[experimental] Cr2CoO4 (Fd-3m, powder, 30 K): Net magnetization per formula unit at 30 K in 5 T (ferrimagnetic, not fully saturated) of CoCr2O4 with 25% of the Co replaced by Mn, up from 0.21 muB undoped: value = 0.44 muB per formula unit
[experimental] Mn3Ge (P63/mmc, in the basal plane, 300 K): Spontaneous weak ferromagnetic moment per formula unit at 300 K, field in the basal plane, of antiferromagnetic Mn-deficient Mn2.94Ge (the net moment itself, not a change): value = 0.017 muB per formula unit
[experimental] GaFe2Ni (F-43m, polycrystal): Saturation moment of stoichiometric Fe2NiGa with antisite disorder (homogenised at 1000 °C, no ordering anneal), lower than the 4.89 muB of the same alloy ordered at 650 °C. The authors ascribe the drop to random site occupation by Fe; the amount and kind of antisites were not measured: value = 4.16 muB per formula unit
[experimental] AlFeCo2 (Fm-3m, polycrystal): Approximate total magnetic moment per formula unit (not a change) at which Co2FeAl1-xSix levels off at the Si-rich end of the series, as Si replaces Al and x approaches 1 (L21 order for x >= 0.5); it stays below the Slater-Pauling value of 6 muB for x = 1: value = 5.75 muB per formula unit
[experimental] Mn2GaCo (F-43m, film, 30 nm, 300 K): Total (spin plus orbital) moment from XMCD sum rules at 300 K of a Ga-rich Mn1.7CoGa1.3 (001) film under biaxial compressive strain, with c/a = 1.02: value = 1.18 muB per formula unit
[experimental] MnSb (P63/mmc, 2 K): Net saturation moment per Mn1.13Sb formula unit in the ferromagnetic state at 2 K and 6 T, field perpendicular to c; it includes the antiparallel moments of 0.13 interstitial Mn: value = 3.2 muB per formula unit